Experiments find that Ca3La3B5O15 (P63mc) has a unit cell of a = 10.53 Å, c = 6.41 Å, 11.8 Å³ per atom.